{"formula": "U2N3 (Ia-3)", "source": "experimental", "unit cell": "a = 10.7 Å, 15.3 Å³ per atom"}
{"formula": "GdCoAsO (P4/nmm, powder, tetragonal ZrCuSiAs type, 300 K)", "source": "experimental", "unit cell": "c = 8.2 Å"}
{"formula": "ZrTe (P-6m2)", "source": "experimental", "unit cell": "a = 3.76 Å, c = 3.86 Å, 23.6 Å³ per atom"}
{"formula": "V2O3 (R-3c)", "source": "experimental", "unit cell": "a = 4.94 Å, c = 14.02 Å, 9.9 Å³ per atom"}
{"formula": "NbCl5 (P21/c)", "source": "experimental", "unit cell": "26.7 Å³ per atom"}
{"formula": "Sr2Pb3 (P4/mbm, 293 K)", "source": "experimental", "unit cell": "a = 8.37 Å, c = 4.88 Å, 34.2 Å³ per atom"}
{"formula": "NaV(SO4)2 (C2/m)", "source": "experimental", "unit cell": "a = 8.02 Å, b = 5.16 Å, c = 7.13 Å"}
{"formula": "Zr(WO4)2 (P213, 302 K)", "source": "experimental", "unit cell": "a = 9.16 Å"}
{"formula": "K8NbAs5Pb (C2/c, 293 K)", "source": "experimental", "unit cell": "32.9 Å³ per atom"}
{"formula": "NiCoFeCrPd (Fm-3m, fcc solid solution, 300 K)", "source": "experimental", "unit cell": "a = 3.67 Å"}
{"formula": "K3Mo2Br9 (P63/m)", "source": "experimental", "unit cell": "a = 7.48 Å, c = 17.57 Å, 30.4 Å³ per atom"}
{"formula": "NiSi (Pmmn, powder)", "source": "experimental", "unit cell": "c = 4.7 Å"}
{"formula": "NaNbO3 (R-3, powder)", "source": "experimental", "unit cell": "a = 5.34 Å, c = 15.65 Å"}
{"formula": "ZrScCo2 (Pm-3m, 300 K)", "source": "experimental", "unit cell": "a = 3.18 Å"}
{"formula": "Pd0.308Pt0.649Hg0.025S0.014Rh0.004 (Fm-3m)", "source": "experimental", "unit cell": "a = 3.91 Å"}
{"formula": "BaPd2Bi2 (P21/m)", "source": "experimental", "unit cell": "a = 4.92 Å"}
{"formula": "Sr3GaP3 (Cmce, 200 K)", "source": "experimental", "unit cell": "a = 18.79 Å, b = 6.39 Å, c = 12.4 Å, 26.6 Å³ per atom"}
{"formula": "BaSrCaUO6 (P21/c, 298 K)", "source": "experimental", "unit cell": "a = 6.06 Å, b = 6.09 Å"}
{"formula": "C4S6 (P21/c, 293 K)", "source": "experimental", "unit cell": "b = 6.64 Å"}
{"formula": "Nb2O5 (Pbam, powder, orthorhombic T-phase)", "source": "experimental", "unit cell": "a = 6.14 Å, b = 29.19 Å, c = 3.94 Å"}
{"formula": "Bi2Se0.98S0.74Te1.22 (R-3m, rhombohedral tetradymite type, hexagonal setting, 300 K)", "source": "experimental", "unit cell": "a = 4.25 Å, c = 29.7 Å"}
{"formula": "CuH8C6N6O6 (P21/c, 293 K)", "source": "experimental", "unit cell": "10.2 Å³ per atom"}
{"formula": "Ba2NaOsO6 (Fm-3m, powder)", "source": "experimental", "unit cell": "a = 8.28 Å"}
{"formula": "CsCu2H2C3N3O (Pbca)", "source": "experimental", "unit cell": "a = 6.78 Å, b = 27.11 Å, c = 8.76 Å, 16.8 Å³ per atom"}